Ta4AlC3 has no forbidden gap: it is a metal.

TaBe12 has no forbidden gap: it is a metal.

The valence and conduction bands of SrTaO2N are separated by 2.1 eV.

LiNb0.25Ta0.75O3 is characterized by a forbidden gap of 4.18 eV.

PRhTa is metallic, so its forbidden gap is 0 eV.

Ta3Pb has no forbidden gap: it is a metal.

TaFeSb is characterized by a forbidden gap of around 0.53 eV.

CoTa2 is metallic, so its forbidden gap is 0 eV.

What is the forbidden gap of MgTa2O6? It is approximately 4.28 eV.

OsTa is a metallic conductor, and has no forbidden gap.